compound	value (measured) [muB per Ni]
Li3N (P6/mmm): Curie-Weiss effective moment (not an ordered or saturation moment) per Ni in Li2(Li0.57Ni0.43)N, Ni on the linearly coordinated Li site, the same for field parallel and perpendicular to c, fitted over 150-300 K; the spin-only effective moment of Ni+ is 1.7 muB	1.3